[lab-measured] CeTe2 (P4/nmm): Antiferromagnetic ordering temperature, taken as the zero-field specific-heat peak, of CeTe2 with 7.5% of its Te sites vacant (CeTe1.85); the temperature itself, not a shift: value = 4.3 K
[lab-measured] Sm2MnNiO6 (P21/c, film): Ferromagnetic Curie temperature of a nearly random film with 47% Ni/Mn antisite disorder (Ni and Mn swapped; share of Ni-Ni neighbours by EXAFS, 50% being random); down from 150.1 K at 5%: value = 128.5 K
[lab-measured] CrSBr (Pmmn, film, 6 layers): Neel temperature (ferromagnetic layers coupled antiferromagnetically) of a six-layer (001) sheet of CrSBr, uncertainty 5.2 K; the bulk value is 132 K: value = 137.9 K
[lab-measured] LaNiO3 (R-3c, powder): Lower bound on the temperature of the rhombohedral (R-3c) to cubic (Pm-3m) transition of LaNiO3: still rhombohedral, with no transition seen, on heating to this approximate temperature, the highest measured: value = 1150 K
[lab-measured] K2SnCl6 (P4/mnc): Measured temperature of the transition from cubic Fm-3m (stable above) to tetragonal P4/mnc (stable below): value = 262 K
[lab-measured] TePb (Fm-3m, film): Ferroelectric ordering temperature (cubic to rhombohedral on cooling) of PbTe with 6% of the Pb replaced by Ge; pure PbTe stays cubic: value = 160 K
[lab-measured] Sr (Fm-3m): Temperature at which Sr changes from fcc (stable below) to bcc (stable above) on heating at ambient pressure, corrected for residual hydrogen; no hcp phase appears in the pure metal: value = 828 K
[lab-measured] SiRu (P213): Temperature of the structural transition of RuSi from the semiconducting FeSi type (P213, stable below it) to the metallic CsCl type (stable above it). The FeSi type is thus the lower in free energy at low temperature: value = 1573 K
[lab-measured] VS2 (P-3m1): Charge-density-wave ordering temperature of bulk 1T-VS2: 305 K, the thick-crystal reference for the roughly 400 K estimated in a monolayer: value = 305 K
[lab-measured] Nb3Al (Pm-3n, polycrystal): Superconducting transition temperature of A15 Nb3Al with about half of the Al replaced by Sn; this approximate value is the broad minimum of Tc across the Nb3Al-Nb3Sn solid solution: value = 15.3 K
[lab-measured] Mn3Sn (P63/mmc, powder): Néel temperature (approximate): paramagnetic above, coplanar inverse triangular (120°, k = 0) antiferromagnetic order of the Mn spins below: value = 440 K
[lab-measured] FeRh (Pm-3m, film, 5.2 nm, (001) face): Temperature of the first-order transition between the ferromagnetic (above) and antiferromagnetic (below) phases in a 5.2 nm uncapped (001) FeRh film on MgO, on cooling in 0.1 T (bulk is about 370 K): value = 281 K